The valence and conduction bands of Zn0.25Mn0.75Ga2Se4 are separated by about 2.52 eV.

Ru2YZn20 has a band gap of 0 eV. It is a metal.

The band gap of NdZnAsO is approximately 1.9 eV.

For Li0.8Zn0.2Ge1.8Ga0.2N3, $E_g$ = 3.54 eV.

CsZnLaTe3 is characterized by a band gap of 2.12 eV.

Zinc orthosilicate's band gap is about 5.4 eV.

With a band gap of around 2.7 eV, NaYbS2 is a semiconductor.

Pb3Yb has no band gap: it is a metal.

Another example is ytterbium orthoaluminate, with a band gap of about 5.0 eV.

YbNi2Ge2 is a metal ($E_g$ = 0 eV).